Ag2CdSiS4
Band gap: 2.56 eV

silver(I) iodate (AgIO3)
Band gap: 3.4 eV

silver thioantimonite
Band gap: 1.8 eV

Ag3AuSe2
Band gap: 0.9 eV

silver bismuth selenide
Band gap: 0.6 eV

Eu3Ag2Ge2Se8
Band gap: 2.0 eV